Values from experiment

According to lab measurements, CaTi4(FeO4)3 (Im-3, powder) has a unit cell of a = 7.467 Å.
In the laboratory, LuMnO3 (P63cm) shows a unit cell of a = 6.042 Å, c = 11.37 Å, 11.98 Å³ per atom.